| Material | Energy gap (eV) |
|---|---|
| Ba3In2Cu2S2O5 | 1.77 |
| Li2O2 | 3.0 |
| Pb4(BO3)2SO4 | 3.65 |
| V6O13 | 0.12 |
| Ca2CdTeO6 | 3.9 |
| CuYO2 | 3.5 |
| Mn3TeO6 | 2.6 |
| Sr2GeGa2S6O | 3.15 |
| LaZrO2N | 2.8 |
| SrIn2O4 | 3.6 |